Na₃In₂P₃
Band gap: 1.27 eV

In₂Se₃ (R3m)
Band gap: 1.35 eV